Values from experiment

Experiment gives MnB2 (P6/mmm) a Néel temperature of 760 K. Experiment gives Yb2CdSe4 (Fd-3m, by magnetic susceptibility, on a polycrystal) a Néel temperature of 1.8 K. Experiment gives DyGa2 (P6/mmm, by specific heat and neutron diffraction, on a polycrystal) a Néel temperature of 11 K. Experiments find that Co(AsO3)2 (P-31m) has a Néel temperature of 20 K. Experiments find that Br2CoO3Sb2 (P-1, roughly) has a Néel temperature of 9 K. Experiments find that NdTiO3 (Pnma, roughly, of the Ti moments, for Ti) has a Néel temperature of 95 K. Experiment gives ErSi (Cmcm, by neutron diffraction, on a powder) a Néel temperature of 11.5 K. Experiment gives Eu2Ir2O7 (Fd-3m, of the Ir moments, by muon spin rotation, for Ir) a Néel temperature of 120 K. Experiments find that CdCu2B2O6 (P21/c) has a Néel temperature of 9.8 K. Experiment gives CsCuCl3 (P6122, by neutron diffraction, on a single crystal) a Néel temperature of 10.7 K. Experiments find that Sr2CoTeO6 (P21/c, on a powder) has a Néel temperature of 15 K. Experiment gives Er2Si2O7 (C2/m, by heat capacity, on a polycrystal) a Néel temperature of 2.3 K. Experiment gives TbPtIn (P-62m, from the magnetic susceptibility, on a single crystal) a Néel temperature of 46 K. Experiments find that GeHoRh (Pnma, from the magnetic susceptibility, on a polycrystal) has a Néel temperature of 5.5 K. Experiment gives NpPd3 (Pm-3m, by electrical resistivity, on a polycrystal) a Néel temperature of 52 K. Experiment gives Ba2LuRuO6 (Fm-3m) a Néel temperature of 35 K. Experiments find that Ta2CrO6 (P21/c, by neutron diffraction, on a powder) has a Néel temperature of 10.3 K. Experiment gives CaFeO3 (Pnma) a Néel temperature of 115 K. Experiment gives BaV2Ni2O8 (R-3, of the Ni moments, on a single crystal, for Ni) a Néel temperature of 48 K. Experiments find that C2NiTb (Amm2, of the Tb moments, for Tb) has a Néel temperature of 25 K. Experiment gives Gd3Ni (Pnma, of the Gd moments, by magnetisation measurements, on a single crystal, for Gd) a Néel temperature of 100 K. Experiments find that ErB4Rh4 (I41/acd) has a Néel temperature of 0.65 K. Experiments find that DyNi2P2 (I4/mmm, give or take 0.4, of the Dy moments, by neutron diffraction, on a powder, for Dy) has a Néel temperature of 5 K. Experiments find that Ce2RhSi3 (P-62c, by susceptibility and heat capacity) has a Néel temperature of 6 K.